Reported measurements

## Al0.9Si0.1 (Fm-3m)
Measured results
Young's modulus: 62 GPa

## Ni3Sn4 (C2/m)
Measured results
Young's modulus: 135.3 GPa

## HfTaC2 (Fm-3m, 95.7% dense)
Measured results
Young's modulus: 549 GPa

## Ho (P63/mmc)
Measured results
Young's modulus: 64.8 GPa

## Ti3SiC2 (P63/mmc, ceramic, hexagonal 312 MAX phase, 300 K)
Measured results
Young's modulus: 338.8 GPa

## Li0.9Mg0.1 (Im-3m, 298 K)
Measured results
Young's modulus: 15.1 GPa

## Ti (P63/mmc)
Measured results
Young's modulus: 116 GPa

## VSi2 (P6222)
Measured results
Young's modulus: 342.6 GPa

## CrCl3 (C2/m, nanostructure, 2 layers, in the basal plane, 295 K)
Measured results
Young's modulus: 62.1 GPa

## FePt (P4/mmm, 293 K)
Measured results
Young's modulus: 237.2 GPa

## Re (P63/mmc)
Measured results
Young's modulus: 461.1 GPa

## BaZrO3 (Pm-3m, polycrystal, 96% dense, 298 K)
Measured results
Young's modulus: 240.5 GPa

## TaNbMoW (Im-3m, 296 K)
Measured results
Young's modulus: 220 GPa

## Ti0.65Ta0.11V0.24C (Fm-3m)
Measured results
Young's modulus: 482 GPa

## VC (Fm-3m)
Measured results
Young's modulus: 418 GPa

## Al1.08Pt2.92 (Pm-3m, 300 K)
Measured results
Young's modulus: 250 GPa

## BP (F-43m, polycrystal)
Measured results
Young's modulus: 362 GPa

## ZrN0.935 (Fm-3m, 93.5% dense)
Measured results
Young's modulus: 452 GPa

## RuB2 (Pmmn, polycrystal)
Measured results
Young's modulus: 366 GPa

## Al (Fm-3m, film)
Measured results
Young's modulus: 76 GPa

## MnNi4 (Fm-3m)
Measured results
Young's modulus: 191 GPa

## Ga2O3 (R-3c, film, (0001) face)
Measured results
Young's modulus: 283.4 GPa

## Ti2Nb3C2N3 (Fm-3m)
Measured results
Young's modulus: 490 GPa

## Pu (P21/m, polycrystal, 297.9 K)
Measured results
Young's modulus: 108 GPa

## ZrC0.94 (Fm-3m, 300 K)
Measured results
Young's modulus: 406 GPa

## VSi2 (P6422)
Measured results
Young's modulus: 342.6 GPa

## NbV (Im-3m)
Measured results
Young's modulus: 109.7 GPa

## B13C2 (R-3m)
Measured results
Young's modulus: 475 GPa

## Ta0.18V0.82C (Fm-3m)
Measured results
Young's modulus: 438 GPa

## Ta0.53V0.47C (Fm-3m)
Measured results
Young's modulus: 488 GPa

## HfTaC2 (Fm-3m)
Measured results
Young's modulus: 523.8 GPa

## NdPO4 (P21/c, polycrystal)
Measured results
Young's modulus: 157 GPa